| Compound | E_g (eV) |
|---|---|
| Ti₂GeC | 0 |
| Ca₂Ge₇O₁₆ | 5.5 |
| titanium digermanide (TiGe₂) | 0 |
| Sr1.3Pb0.7GeSe4 | 1.65 |
| Cs₄GeP₄S₁₂ | 3.1 |
| Ag₈GeS₆ | 1.39 |
| Li₂ZnGeS₄ | 4.07 |
| molybdenum digermanide (MoGe₂) | 0 |
| Cu2GeS1.8Se1.2 | 1.43 |
| Hf₃Ge₂ | 0 |